Table 8. Band gap of some solids
Material	$E_g$ (eV)
Gd2FeSbO7	2.15
gadolinium sesquisulfide	2.55
gadolinium ferrite	2.21
Gd4Sb3	0